Band gap
- BaZr0.96Fe0.04O3: 3.4 eV
- zirconium triselenide (ZrSe3): 1.1 eV